| Compound | Band gap (eV) |
|---|---|
| Rb₇Sb₃Cl₁₆ | 3.27 |
| Rb₄CuSb₂Cl₁₂ | 0.9 |
| FeSb₂Te | 0.27 |
| Ge₃₈Sb₈I₈ | 1.16 |
| Cs3Sb0.96Bi1.04Cl9 | 2.83 |
| ZnSb | 0.56 |